ZnSc2S2.8Se1.2 (E_g = 1.83 eV) is a semiconductor.

For ScTc₂, the bandgap is zero.